{"formula": "C3H7O2N (P212121, 23 K)", "source": "experimental", "unit cell": "a = 5.794 Å, b = 5.928 Å, c = 12.26 Å, 8.10 Å³ per atom"}